For Zn3Ga2Te6, the energy gap is around 1.53 eV. Cu1.10Ga1.09Ge0.91S4 is a semiconductor. Its energy gap is 2.49 eV. For strontium gallium sulfide, the energy gap is approximately 4.4 eV. Mercury thiogallate (HgGa2S4) has a 2.84 eV energy gap. ZnGeGaN3 is a wide-gap material with an energy gap of approximately 3.03 eV. Another example is gallium mononitride, with an energy gap of about 3.4 eV.